Laboratory data

Measurements on DyV6Sn6 (P6/mmm, 295 K) yield a unit cell of a = 5.516 Å, c = 9.187 Å.